It takes 1.75 eV to lift an electron across the band gap of Sr2PbO4.

SrPd2P2 has a band gap of 0 eV. It is a metal.

The band gap of SrLaCuS3 (1.86 eV) is narrower than that of Sr0.95Ti0.95Cu0.05O3 (3.27 eV).

Take the band gap of Sr2ZnCu2(SeO)2 to be 2.16 eV.

Sr2InO3CuS has a band gap of 2.29 eV.